Reported measurements

According to lab measurements, CrNi1.8 (Fm-3m) has a unit cell of a = 3.571 Å.

According to lab measurements, Na3SbSe2S2 (I-43m, cubic, random Se/S mixing) has a unit cell of a = 7.346 Å.

In the laboratory, LaSr2Mn2O7 (I4/mmm, 295 K) shows a unit cell of a = 3.875 Å, c = 19.971 Å.

In the laboratory, Li2CuSn (F-43m) shows a unit cell of a = 6.282 Å, 15.49 Å³ per atom.

In the laboratory, CoC4O8N7H18 (P21/m, 293 K) shows a unit cell of 9.27 Å³ per atom.

In the laboratory, SnRh (P213) shows a unit cell of a = 5.134 Å, 16.92 Å³ per atom.

According to lab measurements, DyNiGe2 (Immm, 293 K) has a unit cell of a = 4.178 Å, b = 8.864 Å, c = 15.745 Å, 18.22 Å³ per atom.

In the laboratory, NdFe4Cu3O12 (Im-3, 100 K) shows a unit cell of a = 7.383 Å, 10.06 Å³ per atom.

In the laboratory, MoPb2O5 (C2/m, 293 K) shows a unit cell of 17.19 Å³ per atom.

In the laboratory, Ca3MnCoO6 (R-3c) shows a unit cell of a = 9.131 Å, c = 10.582 Å, 11.58 Å³ per atom.

According to lab measurements, C14H14Cl2HgN2O (P-1, 293 K) has a unit cell of a = 7.972 Å, b = 9.355 Å, c = 10.602 Å.

In the laboratory, MnC2(SN)2 (C2/m, powder, 1.5 K) shows a unit cell of a = 10.837 Å, b = 3.882 Å, c = 6.218 Å.